Take the bandgap of Ba0.35Sr0.65Si2 to be 1.15 eV. The accepted value for the bandgap of Ba2SrSc2Cu2S2O5 is 3.12 eV. The bandgap in Sr2GaO3CuS amounts to 2.43 eV. For SrGa2Te4, E_g = 0.93 eV. The conduction band of Sr3MgSi2O8 lies about 5.96 eV above its valence band. SrLa2Ti3O10 is characterized by a bandgap of 3.14 eV.